The band gap of UNi₂Si₂ is 0 eV, as it is metallic. For ErNi0.96Sb, the band gap is 0.1 eV. La₃Ni₄Si₄ is a metal (Eg = 0 eV). With a band gap of approximately 0.49 eV, HfNiSn is a narrow-gap material. The band gap of LuNiBC is 0 eV, as it is metallic. The band gap of LaNiO₃ is 0 eV, as it is metallic. What is the band gap of NiSc₂? It has none, as it is a metal. SrNi₂As₂ is a metal, with no band gap. BaY₂NiO₅'s band gap is 2.3 eV. Another example is La₂MnNiO₆, with a band gap of approximately 1.4 eV.